Na3Cu4S4 has a band gap of 0 eV. It is a metal.

The conduction band of NaF lies 11.5 eV above its valence band.

Another example is Na2HC3N3O3, with a band gap of 5.06 eV.

The valence and conduction bands of Na8Eu2(Ge2S6)2 are separated by 2.15 eV.

Na2Ta4O11 is characterized by a band gap of approximately 4.3 eV.

Cs2NaScI6 exhibits a band gap of 3.1 eV.